The bandgap is 1.65 eV for ThSeO, 2.06 eV for NdFeO3, 2.75 eV for Bi2GaNbO7, 2.46 eV for Fe1.4Ga0.6O3, 3.79 eV for K0.8Ti1.73Li0.27O4, 3.87 eV for LaTa3O9, 0 eV for Ag5Pb2O6, 4.0 eV for LiInO2, 3.0 eV for MoO3 and 0.15 eV for V4O7.